Band gap
- CrSbS3: 0.9 eV
- Sb4Cl2O5: 3.4 eV
- Al0.8Ga0.2Sb: 1.49 eV
- Ga0.938In0.062As0.059Sb0.941: 0.64 eV
- GaAs0.2Sb0.8: 0.68 eV
- Mg(SbO3)2: 4.05 eV
- Ca3AlSb3: 0.65 eV
- In0.14Ga0.86Sb: 0.55 eV
- PtSb2: 0.1 eV
- BaRu4Sb12: 0 eV